Si2Sb2Te5 is known to have a band gap of 0.62 eV.

Rh3Te4 is a metallic conductor, and has no band gap.

Consider PbIn6Te10, which has a band gap of 1.08 eV.

Na2Te3Mo3O16 is a semiconductor with a band gap of approximately 2.95 eV.